HoNbO4 is known to have a band gap of around 4.93 eV.

NdGaO3 has a wider band gap (3.8 eV) than YFeO3 (2.6 eV).

The accepted value for the band gap of Ca3V2O8 is about 3.55 eV.